Consider NaB3P2S10, which has a bandgap of approximately 3.42 eV. The bandgap of B (β-rhombohedral) is 1.56 eV.